CaC6 has a band gap of 0 eV. It is a metal. Ca2Cu6P5 is metallic, so its band gap is 0 eV.